- BaMg(CO3)2 (R-3m): Clausius-Clapeyron slope dP/dT of the boundary between trigonal norsethite (R-3c superstructure of R-3m) and the high-pressure C2/c phase, from experiments up to 4 GPa and 542 K. Positive means that the transition pressure rises on heating: value (experimental) 9.8 1e-3 GPa/K